Values from experiment

formula, source, value [meV/kbar]
"WSe2 (P63/mmc, 2H, 300 K): A transition, direct at K", experimental, 3.4
"CdTe (F-43m, film, zincblende, biaxially strained, 80 K): light-hole transition, linear fit", experimental, 7.94
"GaAgSe2 (I-42d, 295 K): Hydrostatic pressure coefficient dEg/dP of the direct band gap of chalcopyrite AgGaSe2 at room temperature, from optical absorption (positive: the gap widens under pressure)", experimental, 5.1
"WS2 (P63/mmc): Hydrostatic pressure coefficient dE/dP of the A exciton (lowest direct transition at K, not the indirect fundamental gap) of bulk 2H-WS2, at room temperature and below 20 kbar; positive means the energy rises with pressure; uncertainty 0.1 meV/kbar", experimental, 2.6
"HfSe2 (P-3m1): Linear hydrostatic pressure coefficient dE/dP of the optical absorption edge of bulk 1T-HfSe2 at room temperature; negative means the edge falls under compression. The edge was found by extrapolating the squared absorption to zero, and the authors assign it to the direct transition at Gamma rather than to the indirect gap", experimental, -7.89
"CdTe (F-43m, film): Change with hydrostatic pressure (0 to 5.8 kbar) of the barrier for two-electron thermal emission from the indium DX centre in In-doped CdTe (positive means the barrier rises with pressure)", experimental, 8.4